Some typical values of the band gap are 0 eV for Er(FeGe)2, 0.7 eV for GeTe, 2.96 eV for Sr3Ge2O4Se3, 0 eV for LaGe, 0 eV for Nb3Ge and 2.12 eV for CuY3GeS7.